Ba2ThS6 is characterized by a forbidden gap of approximately 2.46 eV.

PtTh is a metal (E_g = 0 eV).

The forbidden gap in KThCuS3 amounts to about 2.95 eV.

AgTh2 is a metal (E_g = 0 eV).

Th3As4 (E_g = 0.43 eV) is a narrow-gap material.

Another example is ThO2, with a forbidden gap of about 5.75 eV.